Laboratory data

According to lab measurements, TiFe2O4 (Fd-3m) has a unit cell of a = 8.544 Å, 11.14 Å³ per atom.

According to lab measurements, UAg2W2O10 (Pnma) has a unit cell of a = 8.642 Å, b = 7.561 Å, c = 12.451 Å, 13.56 Å³ per atom.

According to lab measurements, Ba2As1.25Bi0.75Se5 (P21, monoclinic Ba2As2Se5 type, 293 K) has a unit cell of a = 9.547 Å, b = 12.551 Å, c = 10.254 Å.

In the laboratory, CdH9C4N3O6 (R-3c, 300 K) shows a unit cell of a = 9.215 Å, c = 19.607 Å, 10.45 Å³ per atom.

In the laboratory, CoP2O6 (C2/c) shows a unit cell of 11.84 Å³ per atom.

According to lab measurements, Cs7In3As6 (P-1) has a unit cell of 38.79 Å³ per atom.

According to lab measurements, RhGe (P213) has a unit cell of a = 4.862 Å.

In the laboratory, Li2SeO4 (R-3) shows a unit cell of a = 13.931 Å, c = 9.304 Å, 12.41 Å³ per atom.

According to lab measurements, CaFe2As1.9P0.1 (I4/mmm) has a unit cell of a = 3.897 Å, c = 11.677 Å.

In the laboratory, Ga2P2H9NO11 (P21/c) shows a unit cell of 8.97 Å³ per atom.

In the laboratory, Er2Rh3Ga (R-3m, polycrystal) shows a unit cell of a = 5.524 Å.

In the laboratory, LiBr (Fm-3m) shows a unit cell of a = 5.501 Å, 20.81 Å³ per atom.

According to lab measurements, Hg0.934Ba2CuO4.11 (P4/mmm, 150 K) has a unit cell of a = 3.878 Å, c = 9.499 Å.

In the laboratory, Sr3Ge2N2 (P21/m) shows a unit cell of 22.34 Å³ per atom.

According to lab measurements, MnTl2As2S5 (Cmce, 293 K) has a unit cell of a = 15.328 Å, b = 7.662 Å, c = 16.633 Å, 24.42 Å³ per atom.

In the laboratory, La0.8Bi0.2FeO3 (Pnma) shows a unit cell of a = 5.565 Å, b = 7.855 Å, c = 5.553 Å.